Take the band gap of Sr0.95Ti0.995Cu0.005O3 to be 3.3 eV. The conduction band of Ba2SrSc2Cu2S2O5 lies approximately 3.12 eV above its valence band. CuWO4 possesses a band gap of 2.3 eV. K2TiCu2S4 possesses a band gap of about 2.04 eV. La5Cu6O4S7 is a semiconductor whose band gap is 2.0 eV. For CsCu5S3, Eg = 1.41 eV.